NdGa2 has no gap: it is a metal. Cu0.665Ga0.635Ge0.36S2 is a semiconductor with a gap of approximately 2.28 eV. UCoGa is metallic, so its gap is 0 eV. For Ga2SeTe2, the gap is approximately 1.27 eV. What is the gap of La3Ga5.5Nb0.5O14? It is approximately 3.95 eV. Consider Ga0.5In0.5As, which has a gap of approximately 0.72 eV.